BaBiClO2 is a wide-gap material whose band gap is approximately 3.71 eV.

The accepted value for the band gap of BiSbYO4Cl is around 2.35 eV.